For Pb3Sb8S15, $E_g$ = 1.6 eV.

The band gap of Sn2SbSe2I3 is 1.22 eV.

What is the band gap of Gd4GaSbS9? It is 2.41 eV.

FeNiSb6 is a narrow-gap material with a band gap of about 0.16 eV.

For lanthanum antimonide (LaSb), the band gap is zero.

PtSbS has no band gap: it is a metal.